thallium vanadium sulfide (Tl3VS4)
Bandgap: 1.8 eV

strontium orthovanadate
Bandgap: 3.75 eV

Cs2LiVO4
Bandgap: 3.7 eV

distrontium divanadate (Sr2V2O7)
Bandgap: 2.97 eV

Rb2LiVO4
Bandgap: 3.8 eV

rubidium metavanadate
Bandgap: 3.1 eV